composition, source, value [cm3/mol]
"TiN (Fm-3m, powder, 298 K): Molar volume (per mole of Ti) at 298 K of nearly pure rock-salt TiN, with C on 1.0% and N on 97.8% of the anion sites; the starting point of a series in which the volume rises as C replaces N", measured, 11.48